Band gap
- Ag2S (monoclinic): 1.0 eV
- AgH3C4IN: 2.92 eV
- Pd3Ag2S: 0 eV
- AgIO4: 1.69 eV
- Ag2BaSnS4: 1.88 eV
- Ag3AsS3: 2.0 eV